- TiPd (Pmma): Austenite finish temperature (orthorhombic B19 to cubic B2, on heating) of TiPd with 10% of the Ti replaced by Zr (5 at% Zr), lowered from 587 degC in undoped TiPd: value (experimental) 508 degC
- GeTe (R3m, powder): Temperature (±10 °C) of the polar rhombohedral to cubic rock-salt transition with 50% of Ge replaced by Sn, down from about 400 °C in undoped GeTe: value (experimental) 130 degC
- MnAlCu2 (Fm-3m, polycrystal): Ferromagnetic Curie temperature of Cu2MnAl with 10% of the Mn replaced by Cu (22.5 at.% Mn, 25 at.% Al); the stoichiometric alloy gives 368 degC by the same method: value (experimental) 318 degC
- BaTiO3 (R3m, polycrystal): Ferroelectric Curie temperature (tetragonal to cubic, not the rhombohedral transition) with 2% of Ti replaced by Ru, by high-temperature X-ray diffraction; lowered from the 120 degC quoted for undoped BaTiO3: value (experimental) 90 degC
- Na2CrO4 (Cmcm): Temperature of the structural transition from the Cmcm solid solution to the hexagonal high-temperature phase when all Cr is replaced by S (pure Na2SO4); it falls to this from 413 degC in unsubstituted Na2CrO4: value (experimental) 235 degC
- MnAlGe (P4/nmm, powder): Curie temperature of MnAlGe (ferromagnetic below, paramagnetic above), found to be independent of particle size: value (experimental) 245 degC
- ZrO2 (P21/c, powder): Temperature at which ZrO2 with 10% of its Zr replaced by Ce finishes returning from tetragonal to monoclinic on cooling (martensite finish, approximate): value (experimental) 150 degC
- ZnSnAs2 (I-42d): Order-disorder temperature of bulk ZnSnAs2 at ambient pressure: on heating, the chalcopyrite order of Zn and Sn (I-42d) gives way to the sphalerite structure (F-43m), with Zn and Sn at random on the cation sites: value (experimental) 655 degC
- BaTiO3 (Amm2, polycrystal, 97.1% dense): Temperature of the transition between the ferroelectric orthorhombic (Amm2) and ferroelectric tetragonal phases, the upper limit of the orthorhombic phase, in BaTiO3 ceramic with 5 at.% Ce3+ on the Ba site (Ba0.95Ce0.05Ti0.9875O3, compensated by Ti vacancies); lowered from 25 degC at 0.5 at.% Ce: value (experimental) -44 degC
- BaTiO3 (Amm2): Temperature of the ferroelectric orthorhombic-to-rhombohedral transition of BaTiO3 with 2% of Ti replaced by Cr4+; it is -80 degC undoped, so Cr4+ keeps the orthorhombic phase stable to lower temperature: value (experimental) -105 degC
- BaTiO3 (P4mm, polycrystal, 97% dense): Ferroelectric Curie temperature (tetragonal to cubic) with 40% of Ba replaced by Sr, down from 125 degC in undoped BaTiO3: value (experimental) 2 degC
- TlI (Cmcm): Approximate temperature at which TlI transforms from the layered orthorhombic (Cmcm) structure to the cubic CsCl type at ambient pressure; the CsCl type is the high-temperature phase: value (experimental) 160 degC
- BaTiO3 (Amm2, polycrystal, 97.1% dense): Temperature of the transition between the ferroelectric rhombohedral and ferroelectric orthorhombic (Amm2) phases, the lower limit of the orthorhombic phase, in BaTiO3 ceramic with 5 at.% Ce3+ on the Ba site (Ba0.95Ce0.05Ti0.9875O3, compensated by Ti vacancies); lowered from -69 degC at 0.5 at.% Ce: value (experimental) -93 degC
- AlVFe2 (Fm-3m, powder): Chemical order-disorder temperature of Fe2VAl from fully ordered L21 to partly disordered B2, above which V and Al are mixed over each other's sites (V-on-Al and Al-on-V antisites). It is a transition temperature, not a single defect's formation energy: value (experimental) 1080 degC
- Pt (Fm-3m): Order-disorder temperature of Pt with 50 at.% of its atoms replaced by Cu: on heating, the rhombohedral L1_1 order (alternating Cu and Pt (111) planes) gives way to the disordered fcc solid solution in a first-order transition: value (experimental) 812 degC
- TiPd (Pmma): Martensite start temperature (cubic B2 to martensite, on cooling) with 10 at.% Hf in place of Ti (Ti40Pd50Hf10), down from 527 degC in undoped TiPd: value (experimental) 276 degC
- TiPd (Pm-3m): Martensite finish temperature Mf of equiatomic TiPd: on cooling, the transformation from the cubic CsCl-type (B2) phase to orthorhombic B19 (Pmma) is complete: value (experimental) 480 degC
- AgCl (Fm-3m): Approximate upper critical (demixing) temperature, the broad maximum of the miscibility gap in rock-salt (Ag,Na)Cl. Above it Na substitutes for Ag in any proportion; below it the solid solution separates into Ag-rich and Na-rich phases: value (experimental) 170 degC
- LaGaO3 (Pnma): Temperature of the first-order structural (orthorhombic to rhombohedral) transition with 1% of La replaced by Sr, against 150 degC in undoped LaGaO3: value (experimental) 126 degC
- TiPd (Pmma): Martensite start temperature (cubic B2 to martensite, on cooling) of TiPd with 6 at.% Co in place of Pd (Ti50Pd44Co6), down from above 500 degC in undoped TiPd: value (experimental) 417 degC
- InCuSe2 (I-42d, powder): Cu/In ordering temperature of CuInSe2: on heating through it, the cation-ordered chalcopyrite phase (I-42d) turns into the cation-disordered cubic sphalerite phase (F-43m), not into a CuAu-ordered or hexagonal form: value (experimental) 808 degC
- RbI (Fm-3m): Critical (consolute) temperature below which the rock-salt RbI-RbBr solid solution separates into I-rich and Br-rich phases; the top of the miscibility gap lies at 65% of the I replaced by Br: value (experimental) 149 degC
- ZrO2 (P42/nmc): Temperature at which the tetragonal phase starts to form from monoclinic ZrO2 on heating, with 1 mol% CaO; undoped ZrO2 starts at 1150 degC, so Ca lowers it: value (experimental) 1100 degC
- HgS (F-43m, powder): Equilibrium temperature of the structural transition between zinc-blende metacinnabar (stable above) and cinnabar (P3121, stable below), for stoichiometric HgS in equilibrium with liquid mercury and vapour; uncertainty 2 degC: value (experimental) 345 degC
- La (P63/mmc, polycrystal): Temperature at which La transforms on heating from its hexagonal room-temperature structure (dhcp, P63/mmc) to fcc, at ambient pressure: value (experimental) 310 degC
- TiPd (Pmma): Austenite finish temperature (orthorhombic B19 to cubic B2, on heating) with 5 at.% Nb in place of Ti (Ti45Pd50Nb5), down from 587 degC in undoped TiPd: value (experimental) 508 degC
- BaTiO3 (P4mm, polycrystal): Ferroelectric Curie temperature (tetragonal to cubic) of BaTi1-xZrxO3 with x = 0.013 of the Ti replaced by Zr: value (experimental) 129.3 degC
- TaRu (P4/mmm, polycrystal): Cubic (B2) to tetragonal martensitic transition temperature with all the Ta of TaRu replaced by Nb (x = 1, equiatomic NbRu), down from about 1120 degC measured for TaRu (x = 0) in the same work; end members only: value (experimental) 885 degC
- LiTaO3 (R3c, polycrystal): Ferroelectric Curie temperature of Mg-doped LiTaO3 of nominal composition Li0.80Mg0.10TaO3 (each Mg replacing two Li); higher than the roughly 660 °C quoted for undoped stoichiometric LiTaO3: value (experimental) 707 degC
- KrF2 (P42/mnm): Temperature of the solid-solid transition between the two forms of KrF2, with no applied pressure: beta-KrF2 (P42/mnm) above it, alpha-KrF2 (I4/mmm) below it: value (experimental) -80 degC
- LaCuO3 (R-3c): Approximate temperature at which rhombohedral LaCuO3, heated at ambient pressure, changes endothermically (absorbing heat) to a tetragonal structure; the product's space group and oxygen content are not stated, so oxygen loss may accompany the change: value (experimental) 400 degC
- TiPt (Pmma): Martensite start temperature (cubic B2 to orthorhombic B19, on cooling) of TiPt with 10% of the Pt replaced by Co (Ti50Pt45Co5), lower than in undoped TiPt (roughly 1000 degC): value (experimental) 907 degC